How wide is the band gap in LiNiPO4? It's approximately 5.1 eV.

For NiAl, the band gap is zero.

Y2Ni7 is a metallic conductor, and has no band gap.

Ta2NiS5 (Eg = 0.27 eV) is a narrow-gap material.